Laboratory data

| compound | optical gap [eV], lab-measured |
|---|---|
| Xe (Fm-3m, n=1 exciton in VUV absorption) | 8.36 |
| WSe2 (P63/mmc, monolayer, monolayer 1H, photoluminescence, 78 K) | 1.74 |